Laboratory data

compound, source, value [K]
"SnSe (Cmcm): Temperature of the second-order displacive transition of SnSe from Pnma (stable below) to Cmcm (stable above), from the lambda-shaped heat-capacity peak (approximate)", experimental, 800
"BaTiO3 (P4mm, film): Ferroelectric ordering (Curie) temperature of a (001) superlattice of 4 unit cells of BaTiO3 and 4 of SrTiO3, coherently strained to SrTiO3; uncertainty 21 K", experimental, 560
"Cr2CoO4 (Fd-3m, nanostructure): Ferrimagnetic Curie temperature of cubic CoCr2O4 nanoparticles with 25% of the Co replaced by Cu (the temperature itself, not a shift)", experimental, 99
MnNi3 (Pm-3m): Ferromagnetic Curie temperature of MnNi3 with 60% of the Mn replaced by Al, experimental, 407
"Ca(FeAs)2 (I4/mmm): Temperature of the coupled antiferromagnetic (spin-density-wave) and tetragonal-to-orthorhombic transition in undoped CaFe2As2, the x = 0 reference of the Ca(Fe1-xRux)2As2 series; Ru lowers it", experimental, 163
"Cr2CuSe4 (Fd-3m, powder): Antiferromagnetic (Néel) ordering temperature of Cu1-xZnxCr2Se4 with 80 to 90% of the Cu replaced by Zn (x = 0.80 to 0.90 in steps of 0.02), from the peak in magnetisation against temperature; approximate, and the same for all six compositions", experimental, 22
"Sr2CuWO6 (I4/m, powder): Néel temperature (three-dimensional long-range antiferromagnetic order) with all Sr replaced by Ba (x = 1, Ba2CuWO6); up from 24 K in unsubstituted Sr2CuWO6", experimental, 28
"NaFeAs (P4/nmm): Cluster spin-glass freezing temperature (approximate) of NaFe1-xCuxAs with 39% of the Fe replaced by Cu (x = 0.39), which has no long-range antiferromagnetic order", experimental, 80
"KIO3 (P1): Temperature above which KIO3 is rhombohedral (phase I) at ambient pressure; on heating, the triclinic P1 phase first passes at 345.5 K into an intermediate monoclinic phase, which becomes rhombohedral at this temperature", experimental, 485
"EuO (Fm-3m, film, 10 nm): Ferromagnetic Curie temperature of a 10 nm (001) EuO film under +1.0% mean biaxial tensile strain (+0.4% and +1.5% along the two in-plane <110> axes), lowered from 69 K in a relaxed film", experimental, 64
"Ta2FeO6 (P42/mnm): Curie-Weiss temperature of FeTa2O6, a measure of the net exchange energy between Fe spins (negative means antiparallel spins are favoured over parallel)", experimental, -8.3
"YFe3 (R-3m): Curie temperature (ferromagnetic order) of unsubstituted YFe3, the x = 0 end of Y1-xGdxFe3, as quoted from earlier work", experimental, 569
MgB2 (P6/mmm): Superconducting transition temperature of MgB2 with 0.7% of the Mg replaced by Fe (38.8 K undoped), experimental, 35.8
"SrTiO3 (Pm-3m): Ferroelectric ordering temperature with 0.9% of the Sr replaced by Ca, reached on cooling within the tilted phase; pure SrTiO3 does not order ferroelectrically", experimental, 27
"EuO (Fm-3m, film, 5 nm): Ferromagnetic Curie temperature of a 5 nm thick EuO film, lowered from the bulk's 69 K", experimental, 65
"SbSI (Pnma): Approximate ferroelectric Curie temperature (weak transition) with 20% of Sb replaced by Bi, down from about 300 K in pure SbSI", experimental, 100
"Ca3(CoO3)2 (R-3c): Upper bound on any magnetic ordering temperature of Ca3CoPtO6, with half of the Co replaced by Pt: no order is seen, and it stays paramagnetic (high-spin Co2+, nonmagnetic Pt4+) down to this temperature", experimental, 2
"MnSi (P213, film): Helimagnetic ordering (Curie) temperature of MnSi(111) films on Si(111), averaged over thicknesses from 11 to 40 nm, over which it does not vary significantly", experimental, 42.3
"Fe3Ge (Fm-3m): Ferromagnetic Curie temperature of bcc-based cubic (Fe1-xNix)3Ge with 15% of the Fe replaced by Ni (x = 0.15); it falls with more Ni, to 570 K at x = 0.5", experimental, 770
"Cu3Au (Pm-3m): Curie-Weiss temperature of the Mn moments in atomically ordered Cu3Au with 1 at.% Mn, (Cu3Au)0.99Mn0.01; positive means net ferromagnetic Mn-Mn coupling; Mn site not determined (preliminary result)", experimental, 3.82
"Fe4N (Pm-3m, powder): Curie temperature of Fe4N, below which the Fe spins order ferromagnetically (parallel)", experimental, 767
"VSb2O5 (C2/c, powder): Temperature of the proposed spin-Peierls transition of the antiferromagnetic V4+ chains to a nonmagnetic, spin-gapped singlet state (not Neel order), from the steepest drop of the susceptibility and the minimum of the ESR linewidth; not confirmed by diffraction", experimental, 13
"Ru (P63/mmc, film): Superconducting transition temperature of a Ru/Ir superlattice with a period (one Ru plus one Ir layer) of 62 angstrom; the Ru and Ir layers are not stated to be equally thick", experimental, 0.15
"Mn2Sb (P4/nmm, polycrystal): Temperature of the first-order transition from ferrimagnetic (above) to antiferromagnetic (below) order in zero field, in Mn2Sb with 10% of the Sb replaced by Sn", experimental, 190